Going from Co2Ge3Te3 to zinc indium telluride, the energy gap rises from 0.77 eV to 1.4 eV. What is the energy gap of bismuth tellurium chloride (BiTeCl)? It is approximately 0.7 eV. The conduction band of Ge8Sb2Te11 lies approximately 0.58 eV above its valence band. Lanthanum copper oxytelluride (LaCuOTe) is a semiconductor whose energy gap is 2.31 eV. HfGeTe4 has a 0.6 eV energy gap. Pd1.5Te2 is metallic, so its energy gap is 0 eV. CsInTe2 is a semiconductor with an energy gap of approximately 2.16 eV. Take the energy gap of Bi2Te2Se to be about 0.3 eV. The conduction band of cadmium tellurite (CdTeO3) lies about 3.9 eV above its valence band.